Energy gap
- Ni3Sn4: 0 eV
- Cs2Sn2IBr5: 1.71 eV